EuNi₂P₄ has a band gap of 0 eV. It is a metal.

Ni₃TeO₆'s band gap is 2.6 eV.

CaNi₂ is a metal (Eg = 0 eV).

With a band gap of 5.1 eV, LiNiPO₄ is an insulator.